Tritellurium dichloride (Te3Cl2) exhibits an energy gap of 1.52 eV. Another example is tellurium(IV) oxide, with an energy gap of 3.8 eV. What is the energy gap of K6CdTe4? It is about 2.51 eV. The accepted value for the energy gap of AgTe is approximately 0.73 eV. $E_g$(Cd0.908Zn0.092Te) = 1.56 eV. The energy gap of rhodium ditelluride (RhTe2) is 0 eV, as it is metallic. The energy gap of rubidium hexaiodotellurate(IV) (Rb2TeI6) is around 1.43 eV. Mo3Tc is a metal, with no energy gap. The energy gap of Ba2TbBiO6 (0.92 eV) is narrower than that of TbV2BiO8 (2.62 eV).